formula & method & ordered moment [μB] \\
\hline
Fe2.64GeTe2 (P63/mmc, hexagonal layered van der Waals, for Fe, 2 K) & experiment & 1.03 \\
Fe2.69GeTe2 (P63/mmc, for Fe, 2 K) & experiment & 1.04 \\
GdB6 (Pm-3m, for Gd) & experiment & 6.9 \\
Ca2CoTeO6 (P21/c, powder, for Co, 2.2 K) & experiment & 2.37 \\